Consider LaS₃Y, which has a band gap of 2.0 eV.

B₂OsY has no band gap: it is a metal.

What is the band gap of Os₂Y? It has none, as it is a metal.

With a band gap of 2.2 eV, Y₂Ta₂O₅N₂ is a semiconductor.

The band gap in Cu₃YSe₃ amounts to 0.88 eV.

For Y₄AlSiNO₈, the band gap is about 4.56 eV.